For Na2Ti6O13, the band gap is 3.5 eV.

E_g(Zn0.4Mg0.6WO4) = 4.76 eV.

The accepted value for the band gap of NiO is about 3.85 eV.

For BaPd(IO3)4, E_g = 1.97 eV.

SnI2(O3F)2 has a 4.08 eV band gap.

The valence and conduction bands of Tl2O3 are separated by 1.4 eV.

The band gap in Li2CO3 amounts to 7.5 eV.

The band gap of Sr2YTaO6 is 4.7 eV.

The band gap of BaSnO3 is 3.1 eV.

Mn2V2O7 is known to have a band gap of 1.75 eV.